| Compound | $E_g$ (eV) |
|---|---|
| CsNbWO6 | 3.5 |
| Pb2Nb2Se4O15 | 3.15 |
| Ba0.5Sr0.5Nb2O6 | 3.4 |
| Nb3Tl | 0 |
| Pb3Nb4O13 | 2.95 |
| IrNb | 0 |
| LiBi4Nb3O14 | 3.0 |
| Na2Nb4O11 | 3.6 |
| NbPS | 0 |
| Nb8Cu2O21 | 1.65 |